What is the band gap of Ag8SnSe6? It is 0.82 eV. TaAgSe2O7's band gap is about 3.55 eV. The band gap of AgTe is about 0.73 eV. What is the band gap of silver indium diselenide? It is 1.23 eV. How wide is the band gap in AgSbO3 (ilmenite)? It's 2.4 eV. Cu0.68Ag0.3InTe2 (Eg = 0.9 eV) is a semiconductor. Cd2GaAgS4 is a semiconductor whose band gap is 2.28 eV. AGGS has a 2.8 eV band gap. The valence and conduction bands of KAgCdS2 are separated by approximately 1.92 eV. The band gap in AgSb0.3Bi2.7S5 amounts to about 0.6 eV.